Bandgap
- CuBr: 2.99 eV
- Cs2SnCl2.68Br3.32: 3.55 eV
- AsSBr: 2.5 eV
- NaBrO₃: 4.85 eV
- CsEuBr₃: 2.9 eV
- Pb2.8SBr1.8I1.9: 2.29 eV
- RbBr: 7.4 eV
- CrBr₃: 1.48 eV
- Cs2SnBr4.25Cl1.75: 3.33 eV
- Cs₄PbBr₆: 3.9 eV